Ti₃SiC₂ is a metallic conductor, and has no band gap.

Cs₂TiAg₂S₄ exhibits a band gap of 2.44 eV.